BiAgOS is known to have a band gap of about 1.5 eV. The accepted value for the band gap of bismuth manganese trioxide is around 0.9 eV.